Li₂SrMn₂N₂ is a metal (E_g = 0 eV).

For SrCdSiS₄, the forbidden gap is about 3.61 eV.

What is the forbidden gap of Sr₂WO₅? It is 4.0 eV.

The forbidden gap of SrGa₂S₄ is 4.4 eV.

Sr0.95Ti0.95Cu0.05O3's forbidden gap is about 3.27 eV.

SrTiN₂'s forbidden gap is 1.63 eV.

SrIn₂O₄ is a wide-gap material. Its forbidden gap is 3.6 eV.

What is the forbidden gap of SrSiN₂? It is 4.2 eV.

SrPd₂As₂ is metallic, so its forbidden gap is 0 eV.

Sr₃SbN is a semiconductor whose forbidden gap is about 1.15 eV.